The bandgap is 0 eV for ThGa4Co, 0 eV for Mo2GaC, 3.8 eV for neodymium gallate (NdGaO3), 3.17 eV for CuAl0.75Ga0.25O2, 2.84 eV for gallium(III) sulfide, 1.42 eV for gallium(III) arsenide (GaAs), 1.65 eV for CuGa0.95In0.05Se2, 6.4 eV for Gd3Sc2Ga3O12, 0.47 eV for In0.91Ga0.09As and 2.1 eV for GdScS3.